Some typical values of the band-gap energy are 0 eV for LaMgNi4, 0 eV for LaRu2, 0.26 eV for La2CoIrO6 and 3.9 eV for La3NbO7.